Band gap
- InSbMoO6: 2.9 eV
- Ba5In4Bi5: 0 eV
- diindium trioxide: 2.8 eV
- LaIn4Au2: 0 eV